What is the bandgap of CoTa₃S₆? It has none, as it is a metal. Co is a metal (E_g = 0 eV). The bandgap in La₂CoIrO₆ amounts to 0.26 eV. What is the bandgap of LuCo₂? It has none, as it is a metal. The conduction band of CoTa₂O₆ lies 3.22 eV above its valence band. UCoGa₅ has no bandgap: it is a metal.